Values from experiment

Experiments find that CeMo2Si2C (P4/mmm, ceramic, CeCr2Si2C-type tetragonal, calorimetric) has a Debye temperature of 417 K.

Experiment gives Fe0.635Ni0.365 (Fm-3m, elastic) a Debye temperature of 358 K.

Experiments find that Y3Pd (Pnma, polycrystal, calorimetric) has a Debye temperature of 194 K.

Experiments find that TaTiNbN3 (Fm-3m, calorimetric) has a Debye temperature of 673 K.

Experiments find that SrCuSb (P63/mmc, polycrystal, elastic) has a Debye temperature of 279 K.

Experiment gives CaGa6Te10 (R32, polycrystal, 96% dense, elastic) a Debye temperature of 171 K.

Experiment gives FeS (P4/nmm, calorimetric) a Debye temperature of 254 K.

Experiment gives PdTe2 (P-3m1, trigonal CdI2 type, calorimetric) a Debye temperature of 202 K.

Experiments find that Ti3Ir (Pm-3n, polycrystal, calorimetric) has a Debye temperature of 239 K.

Experiments find that Ru (P63/mmc) has a Debye temperature of 555 K.

Experiment gives Co1.3Fe0.7CrGa (F-43m, quaternary Heusler, LiMgPdSn type, calorimetric) a Debye temperature of 405 K.

Experiments find that YbCu4Ag (F-43m, polycrystal, calorimetric) has a Debye temperature of 245 K.

Experiments find that LaSn3 (Pm-3m, calorimetric) has a Debye temperature of 205 K.

Experiment gives ZnInCuSe3 (F-43m, calorimetric) a Debye temperature of 223 K.

Experiment gives Ag (Fm-3m, elastic) a Debye temperature of 216 K.

Experiment gives Ca3Fe2Si3O12 (Ia-3d, elastic) a Debye temperature of 721 K.

Experiments find that Ti2AlC0.5N0.5 (P63/mmc, 99.5% dense, elastic) has a Debye temperature of 738 K.

Experiments find that HfNi2Al (Fm-3m, calorimetric) has a Debye temperature of 287 K.

Experiment gives LaCuSb2 (P4/nmm, with a measured composition of LaCu₀.₉₇Sb₂, from the low-temperature heat capacity, on a single crystal) a Debye temperature of 231 K.

Experiments find that EuPt4Ge12 (Im-3, polycrystal, calorimetric) has a Debye temperature of 212 K.

Experiment gives CuS2 (Pa-3, calorimetric) a Debye temperature of 388 K.

Experiment gives VAl10.1 (Fd-3m, cubic Mg3Cr2Al18-type, calorimetric) a Debye temperature of 341 K.

Experiments find that CuZn2InSe4 (F-43m, ceramic, sphalerite, cation-disordered, calorimetric) has a Debye temperature of 259 K.

Experiment gives La2Ru5B4 (Fmmm, ceramic, Sr2Rh5B4-type orthorhombic, calorimetric) a Debye temperature of 369 K.

Experiments find that Fe0.109Ni0.891 (Fm-3m, elastic) has a Debye temperature of 475 K.

Experiment gives CdCr2Se4 (Fd-3m, polycrystal, calorimetric) a Debye temperature of 237 K.

Experiment gives La3Al (Pm-3m, calorimetric) a Debye temperature of 160 K.

Experiment gives Pb1.6Bi0.4Pd (I4/mcm, calorimetric) a Debye temperature of 154 K.

Experiment gives Pt (Fm-3m) a Debye temperature of 237 K.

Experiment gives Re0.4Mo0.6 (Im-3m, calorimetric) a Debye temperature of 342 K.

Experiments find that BaSbPt (P-6m2, calorimetric) has a Debye temperature of 186 K.

Experiments find that V2AlC (P63/mmc, polycrystal, elastic) has a Debye temperature of 696 K.